The valence and conduction bands of Bi₁₂SnO₂₀ are separated by about 2.86 eV. BaZr0.999Bi0.001O3 has a bandgap of approximately 4.9 eV.